Some typical values of the energy gap are 3.8 eV for AgScO₂, 2.49 eV for CdAg₂(PS₃)₂, 0 eV for metallic silver, 3.28 eV for Ag₂ZnSiS₄, 1.55 eV for silver orthoarsenate and 2.43 eV for silver tetrathiophosphate (Ag₃PS₄).